Measured properties

compound	band gap (lab-measured) [eV]
YbB12 (Fm-3m, cubic UB12-type, high-resolution photoemission spectroscopy)	0.01
Zn(InSe2)2 (I-42m, optical absorption, 10 K)	1.86
ZnAs (Pbca, diffuse reflectance)	0.9
CdSe (P63mc, nanostructure, wurtzite, photoluminescence)	1.73
Bi2Te3 (R-3m, film, 10 layers, rhombohedral tetradymite, ARPES (He I, 300 K)	0.14
WO3 (P21/c, powder, monoclinic, UV-Vis diffuse reflectance, 300 K)	2.88
MoRe0.005Se1.995 (P63/mmc, optical absorption)	1.22
V4Cr2O13 (P21/c, film, UV-vis spectroscopy)	2.52
IrSe2 (Pnma, powder, optical absorption, 300 K)	1.0
TiO2 (C2/m, nanostructure, diffuse reflectance at room temperature)	3.24
GaN0.9As0.1 (P63mc, film, band edges from soft X-ray absorption and emission)	2.4
EuS (Fm-3m, optical absorption edge)	1.64
TmTe (Fm-3m)	0.35
CaIn2O4 (Pnma, powder, orthorhombic, diffuse reflectance)	3.88
Al2Ru (Fddd, polycrystal, 95% dense, Arrhenius fit of resistivity above 500 K)	0.3
GaSeSi0.005 (R3m, nanostructure, 8 layers, deep-level optical spectroscopy and steady-state photocapacitance, 20 K)	2.16
Cu6Ge6O24H12 (R-3, powder, rhombohedral dioptase type, hexahydrate, UV-VIS reflectance, 300 K)	3.76
CdSe (P63mc, film, hexagonal (wurtzite), UV-Vis absorption)	1.76
ZnSe (F-43m, film, free-exciton photoluminescence at 10-300 K, 0 K)	2.81
ZnSc2Se4 (Fd-3m, powder, band-to-band photoluminescence peak)	1.33
GaAs0.66P0.34 (F-43m)	1.83
Ge0.96Sn0.04O2 (P42/mnm, spectroscopic ellipsometry)	4.44
UO3 (P21, experimental value quoted from Idriss (2010))	2.17
HoNbO4 (C2/c, powder, monoclinic fergusonite, diffuse reflectance, 300 K)	4.9
YNbO4 (C2/c, powder, monoclinic fergusonite, diffuse reflectance, 300 K)	4.56
ZnAs2 (P21/c, a direct gap, at an unstated temperature, from exciton absorption spectra)	1.05
GaAs0.72Sb0.28 (F-43m, nanostructure, zinc blende, micro-photoluminescence, 300 K)	1.03
CsPbCO3F (P-6m2, experimental value quoted from Tran et al. 2014)	4.1
Sr2ScO3CuSe (P4/nmm, powder, diffuse reflectance)	2.95
GaN (F-43m, film, photoluminescence, 13 K)	3.26
Nb2SiTe4 (P21/c, monoclinic layered, ARPES, 77 K)	0.3
WO3 (P6/mmm, nanostructure, hexagonal, UV-vis diffuse reflectance)	2.74